Laboratory data

According to lab measurements, Sr2CaAlO4H (I4/mcm) has a unit cell of a = 6.622 Å, c = 10.981 Å. In the laboratory, Ni3Sn (Pm-3m) shows a unit cell of a = 3.734 Å. In the laboratory, Ho2Mn2O7 (Fd-3m, powder) shows a unit cell of a = 9.899 Å. In the laboratory, K5Eu2Si4O13F (P21/m, 293 K) shows a unit cell of 15.13 Å³ per atom. In the laboratory, Mo0.947Ti0.046C0.006 (Im-3m) shows a unit cell of a = 3.148 Å. According to lab measurements, Li2MgAu (Fm-3m) has a unit cell of a = 6.442 Å. In the laboratory, Fe3O4 (Fd-3m) shows a unit cell of a = 8.398 Å. In the laboratory, KAs4O6Br (P6/mmm) shows a unit cell of a = 5.257 Å, c = 8.955 Å. In the laboratory, Sr5B10Rh14 (Fmmm) shows a unit cell of a = 5.601 Å, b = 9.845 Å, c = 28.903 Å, 13.74 Å³ per atom. In the laboratory, Ni2Mo3O8 (P63mc, powder, 300 K) shows a unit cell of a = 5.757 Å, c = 9.88 Å. According to lab measurements, PbWO4 (P21/c) has a unit cell of a = 5.567 Å, c = 13.577 Å. According to lab measurements, BaEuTi2O6 (Pm-3m, 93% dense, 295 K) has a unit cell of a = 3.95 Å. According to lab measurements, CrCuS2 (R3m, powder, 300 K) has a unit cell of a = 3.485 Å, c = 18.719 Å. In the laboratory, CaCu3Ru4O12 (Im-3) shows a unit cell of a = 7.428 Å, 10.25 Å³ per atom. According to lab measurements, Ti3SnC2 (P63/mmc, polycrystal) has a unit cell of a = 3.137 Å, c = 18.65 Å. According to lab measurements, NaC (Immm, powder) has a unit cell of c = 6.401 Å. In the laboratory, KPuC4O11 (C2/c, 141 K) shows a unit cell of 16.45 Å³ per atom. In the laboratory, Zn0.9Co0.1O (P63mc, wurtzite, 95 K) shows a unit cell of a = 3.25 Å, c = 5.2 Å. In the laboratory, ZnH16C6N2Cl2 (P21/c, 273 K) shows a unit cell of 10.27 Å³ per atom. According to lab measurements, LaZn5 (P6/mmm, 296 K) has a unit cell of a = 5.465 Å, c = 4.257 Å. In the laboratory, PbS0.84Se0.16 (Fm-3m) shows a unit cell of a = 5.966 Å. In the laboratory, FeCu2SnS4 (I-42m) shows a unit cell of a = 5.46 Å, c = 10.725 Å, 19.98 Å³ per atom. According to lab measurements, Ca1.98Na0.02Mg0.01Al0.01Si1.00O4 (Pnma) has a unit cell of a = 11.211 Å, b = 6.753 Å, c = 5.074 Å. In the laboratory, LuPt3 (Pm-3m) shows a unit cell of a = 4.027 Å, 16.33 Å³ per atom.